lead(II) selenide (PbSe)
Bandgap: 0.27 eV

lead fluorochloride (PbClF)
Bandgap: 5.2 eV